The gap is 1.6 eV in Ga2.5As1.5Se1.5, against 1.41 eV in SnS0.34Se1.66.

CuInS0.8Se1.2 ($E_g$ = 1.09 eV) is a semiconductor.

The gap of Pb0.94Ge0.06Se (0.28 eV) is narrower than that of Sr3Sc2Cu2Se2O5 (2.9 eV).

How wide is the gap in tungsten(IV) selenide (WSe2)? It's around 1.2 eV.